| Material | E_g (eV) |
|---|---|
| Cu2BaSnSe3S | 1.55 |
| Ba3SnSb2Se8 | 0.97 |